Bandgap
- ErNi0.96Sb: 0.1 eV
- EuErCuSe3: 1.79 eV
- LaErS3: 1.6 eV
- europium dihydride: 1.85 eV
- Ba1.9Eu0.1MgSi2O7: 6.89 eV
- KEuSiS4: 1.72 eV
- K2EuSiSe5: 2.0 eV
- Eu4O4Se3: 1.26 eV
- Ba0.999Eu0.001ClI: 6.26 eV
- K2EuGeSe5: 1.84 eV